Measured properties

formula	elastic constant C12 (measured) [GPa]
Gd2SiO5 (P21/c)	108
LiNbO3 (R3c, 296 K)	54.63
SrO (Fm-3m)	45
Fe81.72Ga18.2B0.08 (Im-3m)	171.8
Nd (P63/mmc, 295 K)	24.6
SiO2 (P3121, alpha-quartz (trigonal, point group 32), 303.15 K)	6.868
CsBr (Pm-3m, at 4.2 K, on a single crystal)	10.3
Al2O3 (R-3c)	162.7
CrB2 (P6/mmm, 300 K)	117.3
ZrSiO4 (I41/amd)	70.3
TeO2 (P41212, 0 K)	55.1
C (Fd-3m, 295 K)	126.6
ZrC0.94 (Fm-3m, 300 K)	99
Ni (Fm-3m, 300 K)	154.9
W (Im-3m, 295 K)	205.1
ZnP2 (P41212)	30.76